| Material | Bandgap (eV) |
|---|---|
| BaMo6Se8 | 0 |
| MnPSe3 | 2.27 |
| HfS1.2Se0.8 | 1.66 |
| Ga0.90In0.10Se | 1.92 |
| Cu2GeS2.4Se0.6 | 1.57 |
| PbSe | 0.27 |
| LaSeF (P4/nmm) | 2.2 |
| BaGa2SiSe6 | 2.88 |
| Cs2HgSe2 | 2.9 |
| Ag3AuSe2 | 0.9 |